LuH2 has no band gap: it is a metal.

The conduction band of NH4Be2BO3F2 lies about 8.12 eV above its valence band.

For NH4H2PO4, E_g = 6.8 eV.

InOOH is a wide-gap material with a band gap of 3.7 eV.